Ba3In2Cu2Se2O5 is characterized by a band gap of approximately 1.32 eV. The valence and conduction bands of La(OH)SO4 are separated by 5.18 eV. For Nb8Cu2O21, $E_g$ = 1.65 eV. BaSn(PO4)2 is a wide-gap material. Its band gap is approximately 3.65 eV. The accepted value for the band gap of Zn2InGaO5 is 3.23 eV. Going from (Al0.11Ga0.89)2O3 to Si2Al4O4N4, the band gap rises from 4.88 eV to 5.0 eV. For Ti0.9532V0.0468O2, the band gap is 3.12 eV. For C7H8N2O2, $E_g$ = 2.49 eV. GdMnO3 possesses a band gap of about 1.2 eV.